CsZn0.25W1.75O6 is a wide-gap material. Its bandgap is approximately 3.5 eV.

ZrW2O8 is characterized by a bandgap of about 4.0 eV.

W2C is a metal, with no bandgap.

Sr2WO5 is a wide-gap material. Its bandgap is 4.0 eV.

The valence and conduction bands of CsHf0.5W1.5O6 are separated by approximately 3.5 eV.

WP2 is a metallic conductor, and has no bandgap.